Band-gap energy
- yttrium(III) phosphate (YPO₄): 8.1 eV
- C₈H₂₂N₂O₂₀: 4.01 eV
- Ti0.9688V0.0312O2: 3.22 eV
- Fe1.4Ga0.6O3: 2.46 eV
- LaGdCuO₄: 1.8 eV
- Tm(IO₃)₃: 4.1 eV